[lab-measured] Ti0.89W0.11C (Fm-3m, load 0.006 N): nanoindentation hardness = 31.9 GPa
[lab-measured] B13N2 (R-3m, polycrystal, load 0.5 N): nanoindentation hardness = 36 GPa
[lab-measured] Ti0.38Ta0.53V0.09C (Fm-3m, load 0.006 N): nanoindentation hardness = 32 GPa
[lab-measured] TbPO4 (I41/amd, polycrystal): nanoindentation hardness = 5.7 GPa
[lab-measured] Ni3Sn4 (C2/m): nanoindentation hardness = 5 GPa